Table 2. Band gap of some solids
Material	Eg (eV)
Zn0.4Mg0.6WO4	4.76
Pb2Ge(SeO3)4	4.1
ZnTa2O6	4.36
Ca2MgSi2O7	7.0
Ag2Mo2O7	2.63
AgLu(MoO4)2	3.08
KNb3O8	3.7
CuSeO3	3.9
Gd2Ti2O7	3.5
Zn0.5Mg0.5Ga2O4	4.75